Some typical values of the band gap are 2.5 eV for manganese monoselenide, 0.5 eV for K0.8Fe1.6Se2, 1.0 eV for KAg3Se2 and 2.0 eV for Cs4GeP4Se12.